K2Zn3S4
Forbidden gap: 3.7 eV

Ag2S (monoclinic)
Forbidden gap: 1.0 eV

CrAg(PS3)2
Forbidden gap: 1.32 eV

SmMo6S8
Forbidden gap: 0 eV

Ag6PS5Cl
Forbidden gap: 2.01 eV

Li2ZnGeS4
Forbidden gap: 4.07 eV

plutonium monosulfide (PuS)
Forbidden gap: 0.24 eV

LaS0.813Se0.187F
Forbidden gap: 2.53 eV

Cu2ZnSnS0.92Se3.08
Forbidden gap: 1.19 eV

Mo6S8
Forbidden gap: 0 eV